Laboratory data

## BiSCl0.951I0.049 (Pnma)
Experimental results
unit cell: a = 7.839 Å, b = 4.003 Å, c = 9.94 Å

## NaBi3O4Cl2 (I4/mmm)
Experimental results
unit cell: a = 3.877 Å, c = 12.13 Å

## K2CoCl4 (P21/c)
Experimental results
unit cell: 28.35 Å³ per atom

## Ti3O5 (Cmcm)
Experimental results
unit cell: a = 3.747 Å, b = 9.465 Å, c = 9.715 Å, 10.77 Å³ per atom

## H4C3N2Cl (C2/m, 293 K)
Experimental results
unit cell: 11.60 Å³ per atom

## MgCd(CO3)2 (R-3c)
Experimental results
unit cell: a = 4.779 Å, c = 15.697 Å

## LiH2C2O3 (P21/c, 120 K)
Experimental results
unit cell: 9.07 Å³ per atom

## Y3Ag2Al7 (R-3m, polycrystal)
Experimental results
unit cell: a = 5.543 Å, c = 26.256 Å

## CeB2Ir2C (I4/mmm)
Experimental results
unit cell: a = 3.849 Å, c = 10.357 Å, 12.79 Å³ per atom

## K2ThMo3O12 (C2/c, 293 K)
Experimental results
unit cell: 15.38 Å³ per atom

## Ti0.88Ta0.12 (P6/mmm)
Experimental results
unit cell: a = 4.625 Å, c = 2.833 Å

## Ca3Zn3Te2O12 (I4132)
Experimental results
unit cell: a = 12.621 Å, 12.56 Å³ per atom